SnS1.62Se0.38 possesses a band gap of approximately 1.79 eV.

Zirconium triselenide and EuErCuSe₃ have band gaps of 1.1 and 1.79 eV, respectively.

The band gap in CuAlGeSe₄ amounts to around 2.25 eV.

The valence and conduction bands of NaSbSe₂ are separated by around 1.3 eV.

Sr₂ScO₃F has a 5.38 eV band gap.

Eg(BaScCuS₃) = 2.06 eV.

PtSc has no band gap: it is a metal.

ScV0.6P0.4O4 (Eg = 3.2 eV) is a wide-gap material.

How wide is the band gap in Sr₃Sc₂Cu₂S₂O₅? It's about 3.14 eV.